Zn0.83Cd0.17Se possesses a bandgap of approximately 2.49 eV.

In2FeS3.6Se0.4 is characterized by a bandgap of approximately 1.33 eV.

How wide is the bandgap in Cu1.92Zn0.98Ge0.18Si0.85Se4? It's about 1.95 eV.

The bandgap of Sr3Ge2O4Se3 is 2.96 eV.

PbBi2Se4 exhibits a bandgap of about 0.32 eV.

What is the bandgap of copper zinc germanium selenide (Cu2ZnGeSe4)? It is 1.63 eV.

For Hg3AsSe4Br, $E_g$ = 2.1 eV.

CsPbPSe4 is a semiconductor. Its bandgap is 2.08 eV.

$E_g$(LiCu3TiSe4) = 1.86 eV.

With a bandgap of 1.95 eV, TlGaSnSe4 is a semiconductor.